The band gap of CuIn2Se3.5 is about 1.22 eV. It takes 2.37 eV to lift an electron across the band gap of Ag1.5Cu1.5PS4.